composition	band gap (measured) [eV]
Bi2OS2 (P4/nmm, powder, tetragonal layered, CeOBiS2 type, diffuse reflectance)	0.99
YbO (Fm-3m, film, optical absorption)	0.25